Some typical values of the energy gap are 4.6 eV for LaMg0.6667Ta0.3333O3, 3.6 eV for Mg0.457Mn0.543SiN2, 1.6 eV for magnesium phosphide, 1.92 eV for Cs2MgSn3Se8, 7.8 eV for magnesium oxide, 0.27 eV for Mg3Sb1.4Bi0.6, 2.5 eV for MgYb2S4, 4.05 eV for magnesium selenide, 2.6 eV for trimagnesium diarsenide and 12.2 eV for magnesium fluoride (MgF2).